Experimental results

compound & method & value [% of Si atoms] \\
\hline
Si(NiO2)2 (Fd-3m): Share of all Si atoms that sit on octahedral Ni sites (Si-on-Ni antisites, paired with Ni on Si sites) in Ni2SiO4 spinel grown at 55 kbar and 1400 C; uncertainty 1.2 percentage points, so consistent with none & experiment & 0.5 \\